Reported measurements

SbSeI (Pnma, nanostructure, (Pnam setting): Slope of the (121) plane spacing (Pnam setting) of SbS(1-x)Se(x)I with Se fraction x, from a linear fit (0.2984 nm at x = 0). Positive means the spacing grows with Se, so replacing Se in SbSeI with S shrinks it by 0.00511 nm for full replacement by measurement -> value 0.00511 nm per unit Se fraction x